How wide is the bandgap in Ar? It's approximately 14.2 eV.

What is the bandgap of Am? It has none, as it is a metal.

The conduction band of Mg3Al2Si3O12 lies 8.7 eV above its valence band.

AlRu has no bandgap: it is a metal.